Values from experiment

Fe4N (P-43m, film, 10 K): Saturation moment per Fe atom at 10 K of ferromagnetic Fe4N in its Pm-3m (gamma-prime) structure; the value in that phase, not a difference from P-43m by measurement -> value 2.3 muB per Fe atom
In2O3 (Ia-3, film, 295 K): Room-temperature ferromagnetic saturation moment, averaged over all Fe atoms (not the local moment of one Fe ion), in an oxygen-deficient In2O3 film with Fe replacing 10% of the In by measurement -> value 0.32 muB per Fe atom